Take the band gap of ZnTe to be 2.26 eV. Bi(SbTe2)3 is a narrow-gap material with a band gap of around 0.17 eV. Cd0.2945Hg0.7055Te is a narrow-gap material. Its band gap is 0.22 eV. Another example is Cd0.99Be0.01Te, with a band gap of 1.53 eV. Bi2Te2S's band gap is 0.22 eV. CsZnLaTe3 is a semiconductor. Its band gap is 2.12 eV.